Reported measurements

- Li3PO4 (Pmn21, relative to 85% H₃PO₄, by magic-angle-spinning NMR, on a crystalline sputtering target, for P): NMR chemical shift (measured) 9.6 ppm
- Na2MoO4 (Fd-3m, relative to aqueous Na₂MoO₄, for Mo): NMR chemical shift (measured) -33.5 ppm